formula	unit cell (measured)
Te2As2Se8SO2F12 (P21/c)	20.91 Å³ per atom
H4C6SBr2O2 (Cc, 100 K)	13.72 Å³ per atom
LaMn7O12 (C2/m, powder)	c = 7.504 Å
TaInO4 (P2/c, powder)	a = 4.832 Å
Al1.02Fe0.834Cu0.146 (Pm-3m)	a = 2.917 Å
Re7Ti3 (I-43m, cubic alpha-Mn structure, 300 K)	a = 9.622 Å
LiSmS2 (Fm-3m)	a = 5.588 Å
K2PdP2 (Cmcm)	b = 13.898 Å
TeAsF5 (C2/c)	16.43 Å³ per atom
BaMoO4 (I41/a, powder)	a = 5.56 Å
MnGa2S4 (I-4)	a = 5.46 Å
DyCoSn (Pnma)	a = 7.156 Å, b = 4.546 Å, c = 7.474 Å, 20.26 Å³ per atom
LaNb2CuBrO7 (P4/mmm, powder)	a = 3.899 Å, c = 11.706 Å
MnO2 (P42/mnm)	a = 4.398 Å, c = 2.873 Å
FeGeO3 (C2/c)	11.36 Å³ per atom
Bi0.75Sb1.25Te0.5Se2.5 (R-3m)	a = 4.12 Å, c = 29.16 Å
Ag2HgI4 (I-4, powder)	c = 12.64 Å
KBS4Cl4O12 (Cc)	18.45 Å³ per atom
Sn (Fd-3m, diamond structure)	a = 6.489 Å
Fe4Ni3P6O24 (P-1, 293 K)	11.16 Å³ per atom
Al2Te3BrO9 (Pca21, 100 K)	a = 15.78 Å, b = 6.882 Å, c = 8.204 Å, 14.85 Å³ per atom
C6H13ONCl2 (P-1, 200 K)	9.72 Å³ per atom
Zr0.25Ti0.75Cr2 (P63/mmc)	a = 4.971 Å, c = 8.051 Å
PbC4N6 (Pnma, 293 K)	a = 13.501 Å, b = 3.995 Å, c = 11.98 Å, 14.69 Å³ per atom
BaFe15O23 (R-3m)	a = 5.88 Å, c = 84.11 Å, 10.76 Å³ per atom
Mo3Os (Pm-3n)	a = 4.969 Å, 15.34 Å³ per atom
InTe (I4/mcm, 300 K)	a = 8.438 Å, c = 7.141 Å
YbNiGe2 (Immm, 295 K)	a = 4.093 Å, b = 8.428 Å, c = 15.751 Å
K2CaAs2O7 (P21/c)	a = 9.222 Å, b = 5.835 Å, c = 14.698 Å
Zn2SiH2O5 (Imm2, 70 K)	a = 8.366 Å, b = 10.714 Å, c = 5.113 Å, 11.46 Å³ per atom
PH3O4 (P212121, 295 K)	a = 4.569 Å, b = 8.373 Å, c = 14.175 Å, 8.47 Å³ per atom
SnRh2 (Pnma)	a = 5.52 Å, b = 4.221 Å, c = 8.209 Å, 15.94 Å³ per atom